Ca5Ga2Sb6
Band gap: 0.43 eV

Cu0.665Ga0.635Ge0.36S2
Band gap: 2.28 eV

NiGa2S4
Band gap: 1.5 eV

UNiGa
Band gap: 0 eV

TiGa3
Band gap: 0 eV

Lu2CoGa8
Band gap: 0 eV

FeGa2.634Al0.366
Band gap: 0.4 eV

PbGa2GeS6
Band gap: 2.37 eV

Ga2Se3 (sphalerite)
Band gap: 1.98 eV

Al0.2Ga1.8O3
Band gap: 4.79 eV